With a bandgap of 2.0 eV, Ni(CN)2 is a semiconductor.

For MoC0.5B0.5, the bandgap is zero.

The bandgap of Nb2AsC is 0 eV, as it is metallic.

Consider CoC2(SN)2, which has a bandgap of 3.2 eV.

The valence and conduction bands of C14H10 are separated by approximately 3.9 eV.

Plutonium sesquicarbide (Pu2C3) is a metal (E_g = 0 eV).